Iron tetraboride is metallic, so its band gap is 0 eV.

The valence and conduction bands of barium borate are separated by about 6.2 eV.

Tungsten diboride has no band gap: it is a metal.

For strontium hexaboride (SrB₆), $E_g$ = 1.0 eV.

Pd₃B is metallic, so its band gap is 0 eV.

Magnesium heptaboride is characterized by a band gap of 1.9 eV.

B₂Ir₃Th is a metallic conductor, and has no band gap.

Ru₇B₃ is a metal, with no band gap.

Another example is Bi₄B₂O₉, with a band gap of 3.02 eV.

B₄Rh₄Tm has a band gap of 0 eV. It is a metal.